Reported measurements

According to lab measurements, Fe3GaTe2 (P63/mmc, hexagonal layered van der Waals, for Fe, 3 K) has an ordered moment of 1.7 μB. In the laboratory, NdMnO3 (Pnma, powder, for Mn, 1.5 K) shows an ordered moment of 3.2 μB. According to lab measurements, Sr2CaIrO6 (P21/c, powder, for Ir) has an ordered moment of 1.3 μB. According to lab measurements, Cr0.951Fe0.049 (Im-3m, for Cr, 4.2 K) has an ordered moment of 0.73 μB. According to lab measurements, AlCo2Tb2 (Immm, give or take 0.15, at 2 K, by neutron diffraction, on a polycrystal, for Tb) has an ordered moment of 8.9 μB. In the laboratory, Sr2CuO2Cl2 (I4/mmm, for Cu) shows an ordered moment of 0.34 μB. According to lab measurements, Cu0.9909Zn0.0091GeO3 (Pmma, for Cu) has an ordered moment of 0.1 μB. In the laboratory, CeRhIn4.7Sn0.3 (P4/mmm, tetragonal HoCoGa5-type, for Ce) shows an ordered moment of 0.25 μB.